Copper disulphide is a metal, with no band gap. Ga2Sn2S5 has a 2.14 eV band gap.